Tantalum diboride (TaB₂) has no band gap: it is a metal. How wide is the band gap in Mn₄Ta₂O₉? It's 3.5 eV. Consider RbWTaO₆, which has a band gap of about 3.8 eV. For VTa₃S₆, the band gap is zero. Consider chromium(III) tantalate (CrTaO₄), which has a band gap of 2.82 eV. Sr₄Ta₂O₉ has a band gap of 4.81 eV. How wide is the band gap in Hg₂Ta₂O₇? It's about 1.8 eV. Lithium orthotantalate (Li₃TaO₄) is known to have a band gap of 4.65 eV. What is the band gap of magnesium ditantalate (MgTa₂O₆)? It is 4.28 eV. For Ta₃Rh, the band gap is zero.